AgAlGeSe4 possesses a forbidden gap of approximately 2.02 eV.

Take the forbidden gap of Si0.096Ge0.882Sn0.022 to be 0.74 eV.

The conduction band of GeV4S8 (F-43m) lies about 0.3 eV above its valence band.

For Ba3GeTeS4, $E_g$ = 2.5 eV.